The band gap in LaTa3O9 amounts to around 3.87 eV. Take the band gap of Pb2NbO2(SeO3)2Cl to be about 3.67 eV. Sodium beta-alumina (NaAl11O17) is an insulator with a band gap of 6.0 eV. The band gap is 4.6 eV in neodymium(III) oxide, against 2.5 eV in manganese chromite (MnCr2O4). Zirconium silicate exhibits a band gap of 6.5 eV.